Measured properties

compound	unit cell (lab-measured)
CaFeSO (P63mc, 6 K)	a = 3.752 Å, c = 11.384 Å
Cs2TlMoF6 (Fm-3m, powder)	a = 9.39 Å
LiTlPHO3 (C2)	13.84 Å³ per atom
C8H6O4S2W (P-1, 100 K)	a = 6.878 Å, b = 7.6 Å, c = 12.318 Å
Ni3In2S2 (R-3m, powder, shandite, rhombohedral, hexagonal setting, 300 K)	a = 5.375 Å, c = 13.564 Å
Sn0.875Mn0.125O2 (P42/mnm, doped, rutile (cassiterite))	a = 4.733 Å, c = 3.179 Å
La3Ni2B2N2.9 (I4/mmm, 295 K)	a = 3.72 Å, c = 20.54 Å
CoCO3 (R-3c, powder)	a = 4.662 Å, c = 14.955 Å
Mn0.6Co0.4NiGe (P63/mmc)	a = 4.054 Å, c = 5.223 Å
Tl2HgSiTe4 (I-42m, powder)	a = 8.393 Å, c = 7.04 Å
Sr2YTaO6 (P21/c, 293 K)	14.04 Å³ per atom
Sc6Te2Os (P-62m)	a = 7.627 Å, c = 3.864 Å, 21.63 Å³ per atom
C10H8Br4CuN2 (P-1, 85 K)	13.83 Å³ per atom
Nb (Im-3m, film)	a = 3.305 Å
C11H11N2 (P-1, 100 K)	9.10 Å³ per atom
Cs5V5FeCl6O13 (P4/nmm, 293 K)	a = 10.943 Å, c = 10.535 Å, 21.03 Å³ per atom
MnB2F8 (Pnma)	a = 8.604 Å, b = 5.45 Å, c = 10.867 Å, 11.58 Å³ per atom
Pr2Ru3Ge5 (P4/mnc, 298 K)	a = 11.02 Å, c = 5.853 Å
Cr1.1Fe0.9O3 (R-3c)	a = 5.004 Å, c = 13.621 Å
CdH4C4S4N6 (C2/c, 293 K)	13.90 Å³ per atom
Mg0.8Al0.2B2 (P6/mmm, 295 K)	a = 3.071 Å, c = 3.484 Å
SrSO4 (Pnma, powder)	b = 5.347 Å
PbS (Fm-3m, powder, 295 K)	a = 5.94 Å
K6Si2O7 (P21/c)	17.05 Å³ per atom